The valence and conduction bands of LiMgN are separated by about 3.3 eV. It takes 4.76 eV to lift an electron across the forbidden gap of Zn0.4Mg0.6WO4. Eg(MgAgSb) = 0.16 eV. CaMg2N2 is known to have a forbidden gap of about 3.2 eV. With a forbidden gap of around 5.47 eV, Li2MgGeO4 is an insulator. MgMo6S8 has a forbidden gap of 0 eV. It is a metal. The valence and conduction bands of MgZn3Te4 are separated by 2.4 eV. LaMg is metallic, so its forbidden gap is 0 eV. Mg0.375Mn0.625GeN2 has a forbidden gap of around 2.7 eV. HgMg2 has no forbidden gap: it is a metal.